According to lab measurements, Ce2SeF4 (R-3m) has a unit cell of a = 4.144 Å, c = 23.09 Å.